Measured properties

When BaSO4 (Pnma) is measured, the unit cell is a = 8.879 Å, b = 5.454 Å, c = 7.154 Å, 14.44 Å³ per atom.
Researchers measured Bi0.88Sb0.12 (R-3m) and found that its unit cell is a = 4.536 Å, c = 11.841 Å.
Researchers measured AgPS3 (C2/m) and found that its unit cell is 21.13 Å³ per atom.
When LuB2Os3 (P6/mmm, polycrystal, 295 K) is measured, the unit cell is a = 5.449 Å, c = 3.058 Å.
When Bi3BrO4 (Pnna) is measured, the unit cell is a = 5.705 Å, b = 18.949 Å, c = 5.694 Å, 19.23 Å³ per atom.
Researchers measured Li3AlB2O6 (P-1) and found that its unit cell is 9.58 Å³ per atom.
Researchers measured CrN (Fm-3m, film) and found that its unit cell is a = 4.18 Å.
When Ba2La2NiW2O12 (R-3, powder, 295 K) is measured, the unit cell is a = 5.662 Å, c = 27.366 Å.
When Na3FeS3 (P21/c) is measured, the unit cell is 22.30 Å³ per atom.
Researchers measured C8H8O4Zn (P-1, 293 K) and found that its unit cell is 9.98 Å³ per atom.
When Na5Gd(WO4)4 (I41/a, powder, 300 K) is measured, the unit cell is a = 11.49 Å, c = 11.395 Å.
When SmCd (Pm-3m) is measured, the unit cell is a = 3.8 Å, 27.44 Å³ per atom.
Researchers measured NbFeSb (F-43m, ceramic, half-Heusler) and found that its unit cell is a = 5.95 Å.
When SmSrCoFeO6 (Pnma, powder, orthorhombic disordered double perovskite, 300 K) is measured, the unit cell is a = 5.398 Å, b = 7.633 Å, c = 5.433 Å.
Researchers measured Ce6Mg23Sb (Fm-3m, 298 K) and found that its unit cell is a = 14.628 Å, 26.08 Å³ per atom.
Researchers measured Na3V5H24O26 (P-1, 223 K) and found that its unit cell is 9.73 Å³ per atom.
When LuNi2 (Fd-3m) is measured, the unit cell is a = 7.064 Å, 14.69 Å³ per atom.
When Pd5InSe (P4/mmm, powder) is measured, the unit cell is a = 4.027 Å, c = 6.983 Å.
Researchers measured Ti0.5Zr0.5O2 (Pbcn, alpha-PbO2 type, orthorhombic, 300 K) and found that its unit cell is a = 4.826 Å, b = 5.402 Å, c = 5.062 Å.
Researchers measured Cr2FeTe4 (C2/m, powder, 295 K) and found that its unit cell is b = 3.927 Å.
Researchers measured LaH8C2P2O6 (P-1, 293 K) and found that its unit cell is 10.76 Å³ per atom.
When Zn1.7Ti0.4Ta0.6O4 (P4322) is measured, the unit cell is a = 6.088 Å, c = 8.409 Å.
When FeC5O5 (C2/c) is measured, the unit cell is 16.01 Å³ per atom.
Researchers measured NaH2C4SO4F9 (P2/c, 173 K) and found that its unit cell is 12.56 Å³ per atom.
When CeNiSnH (Pna21) is measured, the unit cell is a = 7.238 Å, b = 8.446 Å, c = 4.398 Å, 16.80 Å³ per atom.
Researchers measured C5H12PN2F5 (Cc, 173 K) and found that its unit cell is 9.04 Å³ per atom.
Researchers measured Ti0.5Nb0.5S2 (P-3m1) and found that its unit cell is a = 3.388 Å, c = 5.778 Å.
Researchers measured NiSb2O4 (P42/mbc) and found that its unit cell is a = 8.372 Å, c = 5.908 Å, 14.79 Å³ per atom.
Researchers measured NdFeSi2 (Cmcm) and found that its unit cell is a = 4.082 Å, b = 16.98 Å, c = 4.004 Å, 17.35 Å³ per atom.
Researchers measured Li2V6O15 (C2/m) and found that its unit cell is 11.55 Å³ per atom.
Researchers measured Ba2CaMoO6 (Fm-3m, powder, cubic rock-salt-ordered double perovskite, 300 K) and found that its unit cell is a = 8.378 Å.
Researchers measured NaPH3C2N3O4 (P21/c) and found that its unit cell is 10.24 Å³ per atom.